Band-gap energy
- AlNb2: 0 eV
- Al2Lu: 0 eV